For GaTe0.65Se0.35, E_g = 1.8 eV. The band gap of Ba3Sn0.87Bi2.13Se8 (0.79 eV) is narrower than that of TlBiP2Se6 (1.23 eV). The accepted value for the band gap of Pb0.91Ge0.09Se is 0.28 eV. Take the band gap of Zn0.11Cd0.89Se to be about 1.82 eV. What is the band gap of YbSe? It is 1.35 eV.